| Material | Band gap (eV) |
|---|---|
| LaRu₄Sb₁₂ | 0 |
| Sr3.00N0.92O0.060Sb1.00 | 1.15 |
| tricesium antimonide (Cs₃Sb) | 1.6 |
| antimony arsenide | 0 |
| KHgSb | 0.2 |
| FeSb₂Te | 0.27 |